AgGaSe2 (Pna21, nanostructure) | experimental | unit cell a = 6.82 Å, b = 8.35 Å, c = 6.67 Å
Cs2SnCl6 (Fm-3m) | experimental | unit cell a = 10.37 Å, 31.0 Å³ per atom
C18H8O17Pb2 (P-1, 298 K) | experimental | unit cell 12.4 Å³ per atom
Yb2Ti2O7 (Fd-3m, powder, cubic pyrochlore, 300 K) | experimental | unit cell a = 10.03 Å